{"formula": "NaLiYb2F8 (Cmcm)", "source": "measured", "unit cell": "a = 10.35 Å, b = 8.21 Å, c = 6.97 Å, 12.3 Å³ per atom"}